Ba2MnO2Ag1.86Se2 is characterized by a band gap of 1.18 eV.

Another example is silver dimolybdate, with a band gap of around 2.63 eV.

It takes 1.64 eV to lift an electron across the band gap of caesium silver antimony bromide (Cs2AgSbBr6).

Silver bismuthate (AgBiO3) exhibits a band gap of 0.87 eV.

How wide is the band gap in Ag2GeTe3? It's 0.25 eV.

Cs2TiAg2S4 is known to have a band gap of approximately 2.44 eV.